Laboratory data

When Cu3Sn (Pmmn) is measured, the Poisson's ratio is 0.32.

Researchers measured InSb (F-43m) and found that its Poisson's ratio is 0.3.